How wide is the bandgap in NdFeO3? It's around 2.06 eV. How wide is the bandgap in YbFeO3? It's 2.1 eV. The bandgap of SrFe2P2 is 0 eV, as it is metallic. The bandgap of CaFe2O4 is 1.9 eV. Another example is CuFeS2, with a bandgap of 0.53 eV. It takes 0.1 eV to lift an electron across the bandgap of FeS. The accepted value for the bandgap of Sr3Fe2Cl2O5 is approximately 2.2 eV. What is the bandgap of BaFe2As2? It has none, as it is a metal. What is the bandgap of Ni0.5Zn0.5Fe2O4? It is 2.02 eV. The bandgap of LuFeO3 is 2.06 eV.